Values from experiment

Experiments find that AgH2ClO5 (Pbca) has a unit cell of a = 7.829 Å, b = 13.56 Å, c = 8.122 Å, 11.98 Å³ per atom. Experiment gives ZrMn6Sn5.2In0.8 (P6/mmm) a unit cell of a = 5.445 Å, c = 8.991 Å. Experiment gives NbPb2Se2ClO8 (P21, 293 K) a unit cell of 16.40 Å³ per atom. Experiments find that W (Im-3m, powder, bcc, 300 K) has a unit cell of a = 3.164 Å. Experiment gives CuH9C6SN5O5 (P21/c, 213 K) a unit cell of 9.35 Å³ per atom. Experiment gives K2HC3N3O3 (Cmcm, 293 K) a unit cell of a = 13.097 Å, b = 6.627 Å, c = 6.884 Å, 12.45 Å³ per atom. Experiment gives CrSe (P63/mmc, NiAs-type) a unit cell of c = 6.03 Å. Experiment gives Ca2Ge7O16 (P-4b2, 295 K) a unit cell of a = 11.339 Å, c = 4.637 Å, 11.92 Å³ per atom. Experiments find that AlN (P63mc, film) has a unit cell of a = 3.12 Å, c = 4.975 Å. Experiments find that H9C4N (Pbca, 207 K) has a unit cell of a = 5.311 Å, b = 10.777 Å, c = 16.432 Å, 8.40 Å³ per atom. Experiment gives TbScO3 (Pnma) a unit cell of a = 5.723 Å. Experiments find that Mg2P2O7 (P21/c) has a unit cell of b = 8.295 Å. Experiments find that CdH5C2SN3O5 (P-1, 291 K) has a unit cell of 11.24 Å³ per atom. Experiments find that MnPd (P4/mmm) has a unit cell of a = 2.877 Å, c = 3.585 Å, 14.84 Å³ per atom. Experiments find that ErNiB4 (I4/mmm) has a unit cell of a = 7.505 Å, c = 8.496 Å, 9.97 Å³ per atom. Experiment gives Sr2ZrMnO6 (Fm-3m, polycrystal) a unit cell of a = 7.84 Å.